Some typical values of the forbidden gap are 1.4 eV for ZnIn₂Te₄ and 2.43 eV for Zn₅CdSe₆.